UAu2Al
Band gap: 0 eV

YbAlO3
Band gap: 5.0 eV

Al4SiC4
Band gap: 2.5 eV

CaAlSiN3
Band gap: 4.91 eV

UAl3Ni2
Band gap: 0 eV

Al5C3N
Band gap: 2.2 eV